CuInS1.2Se0.8 has a bandgap of 1.16 eV.

The bandgap of Cu₂S (chalcocite) is 1.2 eV.